The band gap in Cs3Bi1.34Sb0.66Br9 amounts to 2.49 eV. Ca3Pd4Bi8 is a metal, with no band gap. C24H56BiI9N4 is a semiconductor whose band gap is approximately 1.58 eV. With a band gap of around 0.54 eV, SnBi2S4 is a semiconductor.